The band gap is 2.02 eV for Ni0.5Zn0.5Fe2O4, 4.39 eV for Cd3Se3O10, 7.0 eV for CaO, 2.8 eV for Ba3In2O6, 3.64 eV for BaNbO(IO3)5, 1.1 eV for LuMnO3, 1.5 eV for CuFeO2, 7.15 eV for Lu2Si2O7, 8.1 eV for YPO4 and 3.38 eV for ZnSb2O6.